Experimental results

KNO3 (Pnma) by measurement -> elastic constant C11 20.37 GPa
Al3Ga4As7 (F-43m) by measurement -> elastic constant C11 118.9 GPa
YCu (Pm-3m) by measurement -> elastic constant C11 116 GPa
SrTiO3 (Pm-3m, cubic perovskite, 295 K) by measurement -> elastic constant C11 311.6 GPa
Ir (Fm-3m, 0 K) by measurement -> elastic constant C11 596 GPa
Al0.995Fe0.005HO2 (Pnma) by measurement -> elastic constant C11 334.2 GPa
Cu (Fm-3m) by measurement -> elastic constant C11 169 GPa
BaTiO3 (P4mm) by measurement -> elastic constant C11 211 GPa
InSb (F-43m, 300 K) by measurement -> elastic constant C11 66.7 GPa
Sr2RuO4 (I4/mmm, 300 K) by measurement -> elastic constant C11 232 GPa
ZnS (P63mc) by measurement -> elastic constant C11 131.2 GPa
Ni54Mn23Al23 (Fm-3m, cubic Heusler parent phase (mixed L21+B2), 300 K) by measurement -> elastic constant C11 164 GPa
ZnS (P63mc) by measurement -> elastic constant C11 124 GPa
ZnF2 (P42/mnm) by measurement -> elastic constant C11 125.5 GPa
Y3Fe5O12 (Ia-3d, 293 K) by measurement -> elastic constant C11 269.4 GPa
ZrB12 (Fm-3m) by measurement -> elastic constant C11 443 GPa
Re (P63/mmc, 300 K) by measurement -> elastic constant C11 612.5 GPa
GaSe (P-6m2) by measurement -> elastic constant C11 105 GPa
U (Cmcm, 300 K) by measurement -> elastic constant C11 215 GPa
BN (P63/mmc, hexagonal layered) by measurement -> elastic constant C11 819 GPa
Sn (Fd-3m) by measurement -> elastic constant C11 70 GPa
Hf (P63/mmc, 300 K) by measurement -> elastic constant C11 181.1 GPa
Ar (Fm-3m, 82 K) by measurement -> elastic constant C11 2.33 GPa
AgBr (Fm-3m, 300 K) by measurement -> elastic constant C11 56.1 GPa